Measured properties

According to lab measurements, CaYAlO4 (I4/mmm) has a unit cell of a = 3.65 Å.

According to lab measurements, C18H20N2PbS4 (P2/c, 100 K) has a unit cell of 10.9 Å³ per atom.

According to lab measurements, Os0.80Pt0.20 (P63/mmc) has a unit cell of a = 2.73 Å, c = 4.38 Å.

In the laboratory, C2H8PO4N4F (Cc, 120 K) shows a unit cell of 9.4 Å³ per atom.

In the laboratory, V3Ga (Pm-3n, powder) shows a unit cell of a = 4.82 Å.

According to lab measurements, Ca2FeCuSeO3 (P4/nmm, powder) has a unit cell of a = 3.86 Å, c = 15.3 Å.

According to lab measurements, MgMn6Sn6 (P6/mmm, powder) has a unit cell of a = 5.52 Å, c = 9.04 Å.

In the laboratory, PaN (Fm-3m) shows a unit cell of a = 5.05 Å.

In the laboratory, Te3As2 (C2/m, 300 K) shows a unit cell of 28.3 Å³ per atom.

According to lab measurements, LaNi2Si2 (I4/mmm, polycrystal) has a unit cell of a = 4.11 Å, c = 9.71 Å.

According to lab measurements, ErRh6Si4 (P-6m2, powder) has a unit cell of a = 6.97 Å, c = 3.73 Å.

In the laboratory, CdAl2Se4 (I-4) shows a unit cell of a = 5.73 Å.

In the laboratory, SnC2(SN)2 (P-1, 143 K) shows a unit cell of a = 4.88 Å, b = 5.67 Å, c = 10.18 Å.

According to lab measurements, NbAgSe2O7 (Cmcm, 295 K) has a unit cell of b = 7.79 Å.

According to lab measurements, SrGa2B2O7 (Cmcm) has a unit cell of a = 11.73 Å, b = 8.37 Å, c = 5.71 Å.

In the laboratory, YbRhIn (Pnma) shows a unit cell of a = 6.93 Å, b = 4.14 Å, c = 8.49 Å.

In the laboratory, Rb2Ge4O9 (P-3c1, 295 K) shows a unit cell of a = 12.1 Å, c = 9.87 Å, 13.9 Å³ per atom.

In the laboratory, NaHf2VF11 (C2/m) shows a unit cell of 14.3 Å³ per atom.

In the laboratory, NbC0.969 (Fm-3m) shows a unit cell of a = 4.47 Å.

According to lab measurements, BaCu9Si4 (I4/mcm) has a unit cell of a = 8.2 Å, c = 11.73 Å, 14.1 Å³ per atom.

In the laboratory, CaCo2P2 (I4/mmm, powder, 270 K) shows a unit cell of a = 3.86 Å.

In the laboratory, Ba0.995Ce0.005TiO3 (P4mm, doped, tetragonal perovskite, 296 K) shows a unit cell of a = 4 Å.

According to lab measurements, V2NiSe4 (C2/m) has a unit cell of 17.4 Å³ per atom.

In the laboratory, C5H7O6N5 (P-1, 294 K) shows a unit cell of 9.4 Å³ per atom.